K₃Sm(AsS₄)₂
Band gap: 2.2 eV

KH₂PO₄
Band gap: 7.0 eV

KSnAs
Band gap: 0.65 eV

K₂Au₂SnS₄
Band gap: 2.78 eV

KCuLa₂S₆
Band gap: 2.4 eV

KTbSe₄
Band gap: 1.65 eV